Measured properties

[measured] Zr(Fe2Si)2 (P42/mnm, polycrystal): Lowest nominal Ge fraction x in ZrFe4(Si1-xGex)2 at which synthesis (arc melting, annealing at 1150 degC) gave phase separation; the solid solution still formed at nominal x = 0.4 (0.46 by EDX): value = 0.5 Ge fraction x of the Si sites